{"formula": "AlP (F-43m, excitonic edge of the indirect gap, 4 K)", "source": "experimental", "band gap [eV]": 2.5}
{"formula": "YO1.4H0.2 (Fm-3m, film, anion-disordered fcc fluorite-type, optical transmittance)", "source": "experimental", "band gap [eV]": 4.9}
{"formula": "Ba2Cd2Cu2S5 (C2/m, UV-vis diffuse reflectance)", "source": "experimental", "band gap [eV]": 2.21}
{"formula": "AlAs (F-43m, zinc blende, photoresponse of surface barrier contact)", "source": "experimental", "band gap [eV]": 2.1}
{"formula": "Bi2Te3 (R-3m, film, rhombohedral tetradymite, Landau level infrared magneto-spectroscopy, 2 K)", "source": "experimental", "band gap [eV]": 0.17}
{"formula": "CeSbSe2O (P4/nmm, powder, diffuse reflectance)", "source": "experimental", "band gap [eV]": 0.6}
{"formula": "AgGaTe2 (I-42d)", "source": "experimental", "band gap [eV]": 1.36}
{"formula": "MgWO4 (P2/c, wolframite, monoclinic)", "source": "experimental", "band gap [eV]": 4.06}